NdZnAsO is a semiconductor with a band gap of 1.9 eV. Na2Ta4O11 has a wider band gap (4.3 eV) than BaO (4.0 eV). Ba2CaWO6 (E_g = 3.6 eV) is a wide-gap material. The conduction band of Nb3O7F lies 3.39 eV above its valence band. For Ba2V2O7, the band gap is around 3.09 eV.